Experimental results

- Ba2Co9O14 (R-3m, 296 K): unit cell (experimental) a = 5.696 Å, c = 28.909 Å, 10.83 Å³ per atom
- PdH (Fm-3m, powder, 77 K): unit cell (experimental) a = 4.09 Å
- Ca3Al2H12O12 (Ia-3d, 300 K): unit cell (experimental) a = 12.569 Å, 8.56 Å³ per atom
- NaLaSe2O6 (P21/c): unit cell (experimental) 14.64 Å³ per atom